For WSe₂, $E_g$ = 1.2 eV.

CoSe₂ has a band gap of 0 eV. It is a metal.

What is the band gap of TlGaSe₂? It is approximately 1.93 eV.

HgIn₂Se₄ possesses a band gap of 1.45 eV.